| Crystal | E_g (eV) |
|---|---|
| Au3Cu | 0 |
| BaGdCuSe3 | 1.96 |